| Compound | E_g (eV) |
|---|---|
| manganese monoarsenide | 0 |
| AuZn | 0 |